With an energy gap of around 2.02 eV, Cs2FeP2Se6 is a semiconductor.

PrFe4P12 is metallic, so its energy gap is 0 eV.